By experiment, one obtains for Sn (I41/amd, film, beta (body-centred tetragonal), 300 K) a highest zone-centre phonon of 125 cm⁻¹.